Table 9. Band-gap energy of some solids
Material	Eg (eV)
BaHgSe₂	1.56
Ba0.4Sr0.6Nb2O6	3.35
BaPS₃	4.3
Ag₂BaSiS₄	2.2